What is the bandgap of NpIr2? It has none, as it is a metal. NpAl2 is a metal (Eg = 0 eV). NpPt3 has no bandgap: it is a metal. NpBe13 is metallic, so its bandgap is 0 eV.